Measured properties

[lab-measured] ZnS (F-43m, 298.15 K): standard entropy = 59 J/(mol K)
[lab-measured] FeHO2 (Cmcm, powder, 298.15 K): standard entropy = 65 J/(mol K)
[lab-measured] PbS (Fm-3m, 298.15 K): standard entropy = 91 J/(mol K)
[lab-measured] FeSb2O4 (P42/mbc, 298.15 K): standard entropy = 187 J/(mol K)
[lab-measured] SrF2 (Fm-3m, 298.15 K): standard entropy = 82 J/(mol K)
[lab-measured] ZrTe2 (P-3m1, 298.15 K): standard entropy = 124 J/(mol K)
[lab-measured] C2H5NO2 (P31, 298.15 K): standard entropy = 103 J/(mol K)
[lab-measured] LiInSe2 (Pna21, 298.15 K): standard entropy = 147 J/(mol K)
[lab-measured] Li13Si4 (Pbam, 298 K): standard entropy = 381 J/(mol K)
[lab-measured] Ti2O3 (R-3c, 298.15 K): standard entropy = 77 J/(mol K)
[lab-measured] Hg2Br2 (I4/mmm, 295 K): standard entropy = 218 J/(mol K)
[lab-measured] Ag3Sn (Pmmn, 298.15 K): standard entropy = 188 J/(mol K)
[lab-measured] Lu (P63/mmc, 298.15 K): standard entropy = 51 J/(mol K)
[lab-measured] Lu2O3 (Ia-3, 298.15 K): standard entropy = 110 J/(mol K)
[lab-measured] TlCuSe2 (I-42d, 298 K): standard entropy = 176 J/(mol K)
[lab-measured] Pr(HO)3 (P63/m, 298.15 K): standard entropy = 132 J/(mol K)
[lab-measured] Sb2Te2S (R-3m, 298 K): standard entropy = 200 J/(mol K)
[lab-measured] Ag3AsS3 (R3c, 298.15 K): standard entropy = 304 J/(mol K)